Measured properties

formula, source, value [meV/K]
"CaCrO4 (I41/amd, powder): mean decrease of the band gap per kelvin on heating", measured, 0.27
"HfS1.2Se0.8 (P-3m1): temperature coefficient of the band gap, 140-300 K", measured, -0.5